Experimental results

| compound | magnetic order, experimental |
|---|---|
| Ga4HoTi2 (I4/mmm, of the Ho moments, by neutron diffraction, for Ho) | ferromagnetic |
| Cs3C60 (Pm-3n, powder, A15 cubic) | antiferromagnetic |
| Sr2CoClO3 (P4/nmm, with k = (1/2, 1/2, 0), at 3 K, by neutron diffraction, on a powder) | antiferromagnetic |
| SmPdSn (Pnma, down to 4.2 K, by magnetic susceptibility) | antiferromagnetic |
| CoO6OsSr2 (I4/m, in a slightly monoclinic distortion of the tetragonal structure, at 2 K, by neutron diffraction, on a powder) | antiferromagnetic |
| UCoAl (P-62m) | none |
| Ga12PdPr2 (P4/nbm, from magnetic measurements, on a single crystal, at low temperature) | antiferromagnetic |
| Mn2Au (I4/mmm, tetragonal I4/mmm, 295 K) | antiferromagnetic |